For Na3Sb, E_g = 1.1 eV.

What is the bandgap of Na(FeSb3)4? It has none, as it is a metal.

It takes approximately 3.41 eV to lift an electron across the bandgap of NaLiZnS2.

NaInSnS4's bandgap is 2.4 eV.